The energy gap is 1.6 eV in Pb9As4S15, against 0.2 eV in PbBi4Te7.

Na6Pb3(PS4)4 has a wider energy gap (2.7 eV) than CuSbPbS1.5Se1.5 (1.06 eV).

Pb0.6Ge0.4Se is known to have an energy gap of 0.4 eV.

For tetracesium lead hexabromide, $E_g$ = 3.9 eV.

Another example is palladium diphosphide, with an energy gap of around 0.65 eV.

ScV0.2P0.8O4 ($E_g$ = 4.18 eV) is a wide-gap material.

Li3GaP2 is a semiconductor with an energy gap of 2.18 eV.

CaPd2P2 has no energy gap: it is a metal.